Band gap
- AgLu(MoO4)2: 3.08 eV
- Ca5Mg4(VO4)6: 2.59 eV
- Pr2Ru2O7: 0.25 eV
- YbMnO3: 1.35 eV
- CuTa2O6: 2.4 eV
- Ag2Nb4O11: 3.1 eV
- BiCuSO: 1.07 eV
- Ti0.993V0.007O2: 3.18 eV
- Ba2ZnCu2(SeO)2: 2.22 eV
- Rh2O3 (I): 1.4 eV